The valence and conduction bands of Zn3Ga2Te6 are separated by 1.53 eV.

Another example is Zn3WN4, with a band gap of around 4.0 eV.

Na6ZnSe4 is a semiconductor with a band gap of 3.0 eV.

The band gap of Ca(ZnSb)2 (0.26 eV) is narrower than that of Cd0.9482Zn0.0518Te (1.54 eV).

Zinc metavanadate (ZnV2O6) has a band gap of around 2.09 eV.